Some typical values of the gap are 5.4 eV for thulium oxide, 3.1 eV for sodium tetratungstate (Na₂W₄O₁₃), 2.4 eV for calcium tantalum oxynitride and 4.77 eV for K₂Cd(SeO₃)₂.